Gap
- Cr3B2: 0 eV
- BaCr2As2: 0 eV
- barium chromate (BaCrO4): 2.63 eV
- elemental chromium (Cr): 0 eV